Experiments find that C4BrClN2S2 (Pnma, 5-layer polytype, 100 K) has a unit cell of a = 8.123 Å, b = 6.732 Å, c = 13.599 Å.
Experiments find that Na2Ge2Se5 (Cmcm) has a unit cell of a = 13.507 Å, b = 13.363 Å, c = 11.034 Å, 27.66 Å³ per atom.